NbNi₂Al has no band gap: it is a metal. Bi₂InNbO₇ exhibits a band gap of about 2.7 eV. IrNb has a band gap of 0 eV. It is a metal. It takes 4.2 eV to lift an electron across the band gap of magnesium metaniobate (MgNb₂O₆). Niobium(V) iodide has a band gap of 1.0 eV. For CuNbO₃ (monoclinic), Eg = 2.0 eV. Take the band gap of RbPb₂Nb₃O₁₀ to be approximately 2.6 eV. How wide is the band gap in niobium dioxide fluoride? It's approximately 3.2 eV. Nb₃Te has a band gap of 0 eV. It is a metal. With a band gap of 1.65 eV, Nb₈Cu₂O₂₁ is a semiconductor.